SrTi(PO₄)₂ exhibits a band gap of around 3.6 eV. The band gap of Sr₂InO₃CuSe is 1.88 eV. The band gap is 4.68 eV in Sr₂Si₅N₈, against 0.63 eV in SrAlSiH. Sr2F2Bi0.667S2 is a semiconductor whose band gap is 1.85 eV. How wide is the band gap in SrCuO₂? It's 1.42 eV.